Experimental results

formula	elastic constant C55 (measured) [GPa]
ZnWO4 (P2/c)	70.01
BiB3O6 (C2, alpha, monoclinic, 293 K)	74.6
Zn4Si2H4O10 (Imm2, orthorhombic hemimorphite)	39.1
TiSi2 (Fddd)	112.5
MgSiO3 (Pnma, orthorhombic perovskite (Pbnm), (Pbnm setting, 300 K)	148
Mn2SiO4 (Pnma)	57.8
Ca0.96Na0.04Al1.96Si2.04O8 (P-1)	36.6
Bi2Ga4O9 (Pbam, 295 K)	49.3